Measured properties

- GaAs (F-43m): Mean-square static spread of cation-cation distances caused by replacing half of the Ga by In (In0.5Ga0.5As), thermal motion excluded (positive = broader than in the pure compound): value (experimental) 0.0053 A^2